Values from experiment

- FeF2 (P42/mnm, 298.15 K): heat capacity (measured) 68.1 J/(mol K)